The band gap is 0 eV for Fe3Se4, 0 eV for LaFeSiH, 0 eV for FeB, 1.33 eV for In2FeS3.6Se0.4, 0 eV for Ho(FeGe)2, 2.2 eV for Fe2TiO5, 0.53 eV for CuFeS2, 0.23 eV for AgFeSe2, 0.16 eV for FeNiSb6 and 0 eV for FeB4.